| Compound | E_g (eV) |
|---|---|
| Si4P4Ru | 1.9 |
| B2Ru3Th | 0 |
| LuRu2 | 0 |
| Rb2TiCu2S4 | 2.19 |
| Cu4SnS4 | 0.92 |
| NiGa2S4 | 1.5 |